## La2LiOsO6 (P21/c, powder, for Os, 3.5 K)
Experimental results
ordered moment: 1.8 μB

## Lu2Ir2O7 (Fd-3m, powder, pyrochlore, for Ir)
Experimental results
ordered moment: 0.45 μB

## UPt3 (P63/mmc, hexagonal, for U)
Experimental results
ordered moment: 0.03 μB

## LaCrGe3 (P63/mmc, hexagonal BaNiO3-type, for Cr)
Experimental results
ordered moment: 1.2 μB

## CaFe4Al8 (I4/mmm, powder, for Fe, 4 K)
Experimental results
ordered moment: 0.71 μB

## HoCrWO6 (Pna21, powder, polar orthorhombic, ordered Cr/W, for Cr, 2 K)
Experimental results
ordered moment: 2.3 μB

## LiCuVO4 (Imma, orthorhombically distorted inverse spinel, for Cu)
Experimental results
ordered moment: 0.31 μB

## LiCrS2 (P-3m1, powder, for Cr)
Experimental results
ordered moment: 2.3 μB

## Er2Ti2O7 (Fd-3m, cubic pyrochlore, for Er, 0.3 K)
Experimental results
ordered moment: 3.2 μB

## Fe1.8Sn0.2O3 (R-3c, for Fe, 295 K)
Experimental results
ordered moment: 4 μB

## NiBr2 (R-3m, for Ni)
Experimental results
ordered moment: 2 μB

## CoPS3 (C2/m, at 4 K, by neutron diffraction, on a single crystal, for Co)
Experimental results
ordered moment: 3.4 μB

## SrCoO2.5 (Ima2, give or take 0.13, the larger of two, on the octahedral site, at 10 K, by neutron diffraction, on a powder, for Co)
Experimental results
ordered moment: 3.1 μB

## KCrF3 (C2/m, powder, monoclinic perovskite (I112/m), for Cr, 10 K)
Experimental results
ordered moment: 3.3 μB

## PrFeSi2 (Cmcm, for Pr, 1.5 K)
Experimental results
ordered moment: 2.6 μB

## Mn2Mo3O8 (P63mc, powder, for Mn, 2 K)
Experimental results
ordered moment: 4.2 μB